Another example is LiLaSiS4, with a band gap of 3.71 eV. What is the band gap of K2La2Ti3O10? It is approximately 3.6 eV.